Sr₂Cu(ClO)₂ is a semiconductor with a band gap of 2.0 eV. $E_g$(strontium dichloride) = 7.5 eV. SrZnGeS₄ is known to have a band gap of 3.63 eV. What is the band gap of CeRhSn₂? It has none, as it is a metal.